For Cs2MnP2Se6, E_g = 2.19 eV.

Cesium cadmium bromide's band gap is around 4.1 eV.

How wide is the band gap in CsDyZnS3? It's approximately 3.84 eV.

Cs2NaLa0.995Ce0.005Br6 is an insulator with a band gap of about 5.95 eV.

With a band gap of approximately 3.89 eV, CsCu2Br3 is a wide-gap material.

Cs2AgTlBr6 is known to have a band gap of approximately 0.95 eV.